Sr2MnGe2O7
Band-gap energy: 3.5 eV

Pb5Ge3O11
Band-gap energy: 3.2 eV

GeSe2
Band-gap energy: 2.5 eV

Ta2Ge
Band-gap energy: 0 eV